Measured properties

Sr2CuO3 (Immm): Concentration of free paramagnetic moments (taken as 1 muB each, from the Curie term of the susceptibility) in Sr2CuO3 with 3.0% of Cu replaced by nonmagnetic Pd, up from 0.04% in the undoped crystal; attributed to the cut Cu chain fragments, not to Pd itself by measurement -> value 0.74 % of Cu sites (1 muB each)
Sr2CuO3 (Immm): Concentration of free paramagnetic moments (taken as 1 muB each, from the Curie term of the susceptibility) in Sr2CuO3 with 0.5% of Cu replaced by nonmagnetic Pd, up from 0.04% in the undoped crystal; attributed to the cut Cu chain fragments, not to Pd itself by measurement -> value 0.28 % of Cu sites (1 muB each)
Sr2CuO3 (Immm): Concentration of free paramagnetic moments (taken as 1 muB each, from the Curie term of the susceptibility) in Sr2CuO3 with 1.0% of Cu replaced by nonmagnetic Pd, up from 0.04% in the undoped crystal; attributed to the cut Cu chain fragments, not to Pd itself by measurement -> value 0.37 % of Cu sites (1 muB each)